K₂BaSnS₄
Band gap: 3.09 eV

SnI₂(O₃F)₂
Band gap: 4.08 eV

sodium metastannate (Na₂SnO₃)
Band gap: 4.2 eV

In₄SnSe₄
Band gap: 1.6 eV